Take the band gap of NH₄H₂PO₄ to be approximately 6.8 eV. Silver tetrathiophosphate (Ag₃PS₄)'s band gap is around 2.43 eV. CaPt₃P is a metal ($E_g$ = 0 eV). BaPtP is metallic, so its band gap is 0 eV. SrTi(PO₄)₂ has a band gap of approximately 3.6 eV. Consider ScV0.1P0.9O4, which has a band gap of approximately 4.24 eV. Take the band gap of SrSn(PO₄)₂ to be approximately 3.76 eV. The band gap of EuNi₂P₄ is 0 eV, as it is metallic. Pd₅P₂ is metallic, so its band gap is 0 eV. The band gap of LaORuP is 0 eV, as it is metallic.